Ge2Pd2Yb is a metal (E_g = 0 eV). The conduction band of dimagnesium germanide lies about 0.54 eV above its valence band. The accepted value for the gap of Na2SrGeS4 is about 3.8 eV. CeCoGe3 has no gap: it is a metal.